Table 5. Band gap of some solids
Material	E_g (eV)
InTe	0.22
Pb0.94Sn0.06Se0.94Te0.06	0.16